With a bandgap of 1.45 eV, Ba2As2Se5 is a semiconductor. What is the bandgap of Nb3Se12I? It is around 0.2 eV. The valence and conduction bands of zinc selenogallate are separated by 2.2 eV. The bandgap is 4.77 eV in CsH3(SeO3)2, against 2.62 eV in Cu2BaSiSe4. Take the bandgap of thallium monoselenide (TlSe) to be around 0.74 eV. The bandgap of CuIn3Se5 is approximately 1.21 eV. With a bandgap of 1.6 eV, Sn2SbS1.8Se0.2I3 is a semiconductor. For Zn0.25Mn0.75Ga2Se4, the bandgap is approximately 2.52 eV. How wide is the bandgap in InSbSe3? It's 1.1 eV.